Band gap
- CuTlTe2: 0.9 eV
- Na3Cu4S4: 0 eV
- Cu0.59Ga0.575Ge0.42S2: 2.41 eV
- Cu0.65Ga0.615Ge0.375S2: 2.36 eV
- RbCuZrS3: 1.44 eV
- Cu0.75Ni0.25: 0 eV
- La2CuSbS5: 2.06 eV
- CuCrO2: 3.2 eV
- Cu2BaGeS4: 2.49 eV
- SrScCuS3: 2.24 eV